Cesium palladium(IV) bromide (Cs2PdBr6) has a band gap of approximately 1.6 eV. Potassium tetrachloropalladate is characterized by a band gap of about 1.83 eV. $E_g$(Pb2.2Sn0.8O4) = 2.5 eV. Pb7Bi4Se13 is characterized by a band gap of around 0.29 eV. PbVO3Cl is a semiconductor with a band gap of 2.25 eV. For SnPbO3, $E_g$ = 2.8 eV. The band gap of LaPb3 is 0 eV, as it is metallic. Take the band gap of calcium orthoplumbate (Ca2PbO4) to be 2.94 eV. Pb0.83Sn0.17Se is known to have a band gap of 0.11 eV. It takes about 0.46 eV to lift an electron across the band gap of dicalcium plumbide (Ca2Pb).